## Ba0.3Eu0.7TiO3 (Pm-3m, 97% dense, 295 K)
Measured results
unit cell: a = 3.926 Å

## Y2Si2O7 (P-1)
Measured results
unit cell: 11.89 Å³ per atom

## Dy4O4Se3 (Cmcm, powder, 295 K)
Measured results
unit cell: b = 12.445 Å

## Ho4O4Se3 (Cmcm, powder, 295 K)
Measured results
unit cell: c = 4.113 Å

## In2Bi (P63/mmc, hexagonal, 150 K)
Measured results
unit cell: a = 5.473 Å, c = 6.533 Å

## ZnH7C3NO7 (P212121, 293 K)
Measured results
unit cell: a = 7.689 Å, b = 7.739 Å, c = 13.021 Å, 10.19 Å³ per atom

## LaCo0.3Ni0.7O3 (R-3c, 295 K)
Measured results
unit cell: a = 5.463 Å, c = 13.148 Å

## C2H8PO6N (P21/c)
Measured results
unit cell: 8.77 Å³ per atom

## K7BaLu2B15O30 (R32, 296 K)
Measured results
unit cell: a = 12.97 Å, c = 15.651 Å, 13.82 Å³ per atom

## CaFe1.68Co0.32Ge2 (I4/mmm)
Measured results
unit cell: a = 3.995 Å, c = 10.637 Å

## EuCl2 (Pnma, powder)
Measured results
unit cell: a = 7.526 Å

## Pt (Fm-3m)
Measured results
unit cell: a = 3.923 Å, 15.09 Å³ per atom

## CaFeH8C5N6O5 (P-1)
Measured results
unit cell: 12.40 Å³ per atom

## C4H4BrO (P21/c, 298 K)
Measured results
unit cell: 12.14 Å³ per atom

## RbC4O4N3H2 (P21/c, 298 K)
Measured results
unit cell: 11.94 Å³ per atom

## Fe1.89Ni1.11P (I-4, 295 K)
Measured results
unit cell: a = 9.043 Å, c = 4.461 Å

## GdH2 (Fm-3m)
Measured results
unit cell: a = 5.303 Å, 12.43 Å³ per atom

## Nb3O7F (Cmmm, powder, orthorhombic Nb3O7F, Cmmm setting)
Measured results
unit cell: a = 20.679 Å, b = 3.834 Å, c = 3.926 Å

## NH5ZnC3O2S (P212121, 150 K)
Measured results
unit cell: a = 6.025 Å, b = 8.838 Å, c = 9.402 Å, 9.63 Å³ per atom

## In2Pt (Fm-3m)
Measured results
unit cell: a = 6.364 Å, 21.48 Å³ per atom

## K2PbS2O8 (R-3m)
Measured results
unit cell: a = 5.476 Å, c = 20.601 Å, 13.72 Å³ per atom

## Ho0.5Dy0.5FeO3 (Pnma, orthorhombic distorted perovskite, Pbnm setting)
Measured results
unit cell: a = 5.292 Å, b = 5.591 Å, c = 7.614 Å

## LiUF6 (R-3, 100 K)
Measured results
unit cell: a = 5.19 Å

## RbIn5S8 (C2/m)
Measured results
unit cell: a = 18.953 Å, b = 3.846 Å, c = 9.208 Å

## Zn0.96Al0.04S (P63mc, nanostructure)
Measured results
unit cell: a = 3.79 Å, c = 6.202 Å

## Nb5As3 (Pnma)
Measured results
unit cell: a = 26.07 Å, b = 3.52 Å, c = 11.787 Å, 16.90 Å³ per atom

## Na1.2Y0.1Nb0.9Cl6 (P21/c)
Measured results
unit cell: a = 6.414 Å, b = 6.905 Å, c = 19.16 Å

## ZnS (R3m)
Measured results
unit cell: a = 3.82 Å, c = 150.24 Å, 19.78 Å³ per atom

## C22H4F8O2 (P-1, 296 K)
Measured results
unit cell: a = 4.894 Å, b = 5.627 Å, c = 14.684 Å

## CaAl4O7 (C2/c, powder)
Measured results
unit cell: a = 12.894 Å, b = 8.89 Å, c = 5.449 Å

## HoMn2 (Fd-3m)
Measured results
unit cell: a = 7.459 Å, 17.29 Å³ per atom

## RbFeSe2 (C2/c, powder, 295 K)
Measured results
unit cell: a = 7.476 Å, b = 12.1 Å, c = 5.666 Å